Experiments find that C16H10Cu3N7S3 (P1, 293 K) has a unit cell of 12.9 Å³ per atom.
Experiment gives LaCuO2 (R-3m) a unit cell of a = 3.83 Å, c = 17.1 Å, 18.1 Å³ per atom.
Experiment gives CsTmZnTe3 (Cmcm, 153 K) a unit cell of a = 4.35 Å, b = 16.71 Å, c = 11.52 Å, 34.9 Å³ per atom.
Experiment gives SrO (Fm-3m) a unit cell of a = 4.93 Å, 15.0 Å³ per atom.